Reported measurements

compound & method & value [1/GPa] \\
\hline
C (P63/mmc, in the basal plane): Logarithmic pressure derivative d ln m*/dP of the in-plane cyclotron mass of the majority holes in semimetallic graphite (field along c), hydrostatic pressure 0 to 1.4 GPa; positive means heavier under compression (0.034 m_e at zero pressure, 0.045 m_e at 1.4 GPa); uncertainty 0.06 per GPa & experiment & 0.2 \\
HfS2 (P-3m1, 295 K): Rate at which the natural logarithm of the room-temperature resistivity of semiconducting 1T-HfS2 falls with pressure, -d ln(rho)/dP, from 1 to 18 GPa (positive = resistivity decreases); ascribed to gap narrowing, with carrier density and mobility not separated & experiment & 0.66 \\
Ti2SnC (P63/mmc, powder, 295 K): Initial slope of the relative in-plane lattice constant a/a0 with quasi-hydrostatic pressure (not biaxial strain): linear term of a quadratic fit up to 49 GPa, whose quadratic term is +7.2e-6 per GPa squared; negative means a shrinks under compression & experiment & -0.0017 \\
NbS2 (R3m, 3-layer polytype, along c): Linear compressibility along c (across the layers), -(1/c0) dc/dP, for pressures up to 1 GPa; positive means c shrinks; uncertainty 0.004 per GPa & experiment & 0.011 \\
BS (R-3m, powder, rhombohedral, gamma-GaS type, 300 K): d ln(omega)/dP at P=0, E(4) & experiment & 0.0071 \\
FeSb2 (Pnnm, powder, along c): Linear compressibility of the c axis (Pnnm, c about 3.2 A) under quasi-hydrostatic pressure (not biaxial strain), -(1/c)(dc/dP) from a linear fit over 0.7 to 8.1 GPa; positive means the axis shortens on compression & experiment & 0.00479 \\
Al2SiO5 (P-1): Linear compressibility of kyanite along the intermediate principal axis of the strain ellipsoid, zero-pressure intercept of a fit to 4.56 GPa (positive means shortening under hydrostatic pressure) & experiment & 0.00168 \\
SiO2 (P43212): Zero-pressure slope with hydrostatic pressure of the Si-O-Si angle of alpha-cristobalite divided by its room-pressure value of 146.49 degrees (negative: the angle closes on compression) & experiment & -0.039 \\
Ti2InC (P63/mmc, powder, 295 K): Linear coefficient β of the relative lattice constant c under quasi-hydrostatic pressure, in the fit c/c0 = 1 + βP + γP² from 0 to 53 GPa at room temperature (γ = +1.8e-5 per GPa²); negative means c shrinks on compression & experiment & -0.0025 \\
SiO2 (P41212): Fractional change of the Si-O-Si angle of alpha-cristobalite per GPa of hydrostatic pressure, at zero pressure (negative means the angle closes) & experiment & -0.039 \\
Zr2InC (P63/mmc, powder): Initial slope of the relative in-plane lattice constant a/a0 with quasi-hydrostatic pressure, not uniaxial stress, at room temperature: linear term of the fit a/a0 = 1 - 0.0022 P + 1.6e-5 P^2 (P in GPa, up to 52 GPa); negative means a shrinks under compression & experiment & -0.0022 \\